Table 3. Band gap of some solids
Material	Eg (eV)
calcium pyroantimonate	4.02
Cu2WO4	1.97
Ba2GdSbO6	4.46
magnesium dititanate	3.6
BiCuOS0.5Se0.5	0.89
RbNdTa2O7	4.54
K2Cd(SeO3)2	4.77
Ga4B2O9	4.46
Bi4MoWO12	2.59
Na2HC3N3O3	5.06